What is the bandgap of Zr2.86N3.52O0.48? It is 1.75 eV.

Pb₃Zr₅ is a metallic conductor, and has no bandgap.